Values from experiment

Experiment gives TaCo2Te2 (Pnma, orthorhombic layered, Pmcn setting, 300 K) a unit cell of c = 17.783 Å.
Experiment gives In0.927Te (Fm-3m) a unit cell of a = 6.126 Å.
Experiments find that LiCoFeF6 (P42/mnm) has a unit cell of a = 4.665 Å.
Experiments find that C10H3Cl6NO (P21, 193 K) has a unit cell of 15.84 Å³ per atom.
Experiment gives C16H15N3O6 (P1, 193 K) a unit cell of 9.05 Å³ per atom.
Experiment gives Rh3Sn2S2 (R-3m, 293 K) a unit cell of c = 13.298 Å.
Experiments find that AgBiS2 (P-3m1) has a unit cell of a = 4.07 Å, c = 19.06 Å, 22.79 Å³ per atom.
Experiments find that WO3 (P21/c, monoclinic P21/n, 300 K) has a unit cell of b = 7.56 Å.
Experiment gives ThRe4Si2 (Pnnm) a unit cell of a = 7.294 Å, b = 15.5 Å, c = 4.124 Å, 16.65 Å³ per atom.
Experiments find that Fe0.68Cr0.32As2 (Pnnm) has a unit cell of a = 5.354 Å, b = 6.085 Å, c = 2.911 Å.
Experiments find that Mn(Pt0.48Pd0.52)5P (P4/mmm, tetragonal anti-CeCoIn5 type, 300 K) has a unit cell of a = 3.888 Å, c = 6.861 Å.
Experiments find that C4H5O5N3 (Cmc21, 150 K) has a unit cell of a = 6.075 Å, b = 14.343 Å, c = 7.529 Å, 9.65 Å³ per atom.